The band gap of strontium orthostannate is about 4.6 eV.

What is the band gap of SrCuO2? It is approximately 1.42 eV.

For Sr2Sb2S3O2, E_g = 2.44 eV.

SrHgSnS4's band gap is about 2.72 eV.